NaSbTe2 has a 0.47 eV bandgap. BaRu4Sb12 is a metal, with no bandgap. LaRhSb is a metal, with no bandgap. Sb2Zr3 is a metallic conductor, and has no bandgap. IrAsSb is a narrow-gap material with a bandgap of 0.4 eV. $E_g$(Ga0.832In0.168As0.134Sb0.866) = 0.56 eV.